Table 5. Energy gap of some solids
Material	Eg (eV)
SmZnAsO	1.9
LaZn	0
Cs3ZnI5	4.33
zinc (Zn)	0
YZn	0
MgZn3Te4	2.4
Zn0.07Ga0.93N0.93O0.07	2.89
ZnCd4Te5	1.64
CsZnGdTe3	2.12
CeZn3P3	0.37